Tin selenide is characterized by a band gap of 0.9 eV.

SnPbO3 is characterized by a band gap of 2.8 eV.